AgTh₂
Gap: 0 eV

ThPS
Gap: 0 eV

Sn₃Th
Gap: 0 eV

thorium disilicide
Gap: 0 eV

ThB
Gap: 0 eV

Rh₃Th₇
Gap: 0 eV